Measured properties

Ba3GeOS4 (Pca21, powder, orthorhombic antiperovskite-type, diffuse reflectance spectroscopy) by measurement -> band gap 3.6 eV
In2Se3 (R3m, nanostructure, alpha, layered, optical absorption) by measurement -> band gap 1.4 eV
Lu2NiMnO6 (P21/c, UV-visible absorption) by measurement -> band gap 1.6 eV
AgCSN (C2/c, powder, diffuse reflectance) by measurement -> band gap 3.4 eV